Consider HgGaInS₄, which has a bandgap of 2.41 eV. Mercury indium selenide's bandgap is 1.45 eV.